Some typical values of the gap are 0.61 eV for InAs0.76P0.24 and 3.57 eV for LiInS2.